Re7B3 is a metal (Eg = 0 eV). Ga0.997B0.003Se possesses an energy gap of about 1.96 eV.